What is the band gap of Y3Si5N9O? It is about 4.0 eV.

The accepted value for the band gap of IrSi3As3 is about 1.2 eV.